| Crystal | Eg (eV) |
|---|---|
| BiMn₂O₅ | 1.2 |
| Bi₂O₂(BO₂(OH)) | 2.85 |
| ZrV₂O₇ | 2.05 |
| CsIO₃ | 4.2 |
| Pr₂Ru₂O₇ | 0.25 |
| SiO₂ | 9.0 |